Measured properties

KMgF3 (Pm-3m, 295 K) by measurement -> thermal conductivity 10 W/(m K)
Al2SiO5 (P-1, polycrystal, 308 K) by measurement -> thermal conductivity 12.3 W/(m K)
Zn(GaO2)2 (Fd-3m, polycrystal, 295 K) by measurement -> thermal conductivity 19.46 W/(m K)
Pb0.2Sn0.8Te0.7Se0.3 (Fm-3m, subtracted, 295 K) by measurement -> thermal conductivity 0.77 W/(m K)
LiInS2 (Pna21, along c, 300 K) by measurement -> thermal conductivity 7.6 W/(m K)
CoAs3 (Im-3, polycrystal, 99.6% dense, 295 K) by measurement -> thermal conductivity 12.5 W/(m K)
Sc2O3 (Ia-3, 295 K) by measurement -> thermal conductivity 18 W/(m K)
Mg2Si (Fm-3m, 300 K) by measurement -> thermal conductivity 8.75 W/(m K)
MnPS3 (C2/m, along c, 300 K) by measurement -> thermal conductivity 1.1 W/(m K)
Bi2O2Se (I4/mmm, polycrystal, 295 K) by measurement -> thermal conductivity 1 W/(m K)
Eu2ZnSb2 (P63/mmc, polycrystal, subtracted, 300 K) by measurement -> thermal conductivity 0.5 W/(m K)
In0.80Ga0.20N (P63mc, film, 723 nm, 295 K) by measurement -> thermal conductivity 5.3 W/(m K)